The conduction band of Ba2NiWO6 lies 3.2 eV above its valence band. E_g(Sr2Ni0.4Zn0.6TeO6) = 3.86 eV.